What is the band gap of Cu2ZnSnS1.84Se2.16? It is 1.27 eV. CuInS0.8Se1.2 is a semiconductor. Its band gap is approximately 1.09 eV. Cu1.95Zn1.1Sn0.96Se4 possesses a band gap of around 1.01 eV. It takes 1.0 eV to lift an electron across the band gap of LaSbSe2O. The accepted value for the band gap of silver selenogallate is 1.8 eV. $E_g$(Cu2BaSnSe3S) = 1.55 eV.